Ir2Si2Th is a metal (E_g = 0 eV). ZrIrSb is a semiconductor whose forbidden gap is about 1.9 eV. IrTi has a forbidden gap of 0 eV. It is a metal. LaIrAs is a metallic conductor, and has no forbidden gap.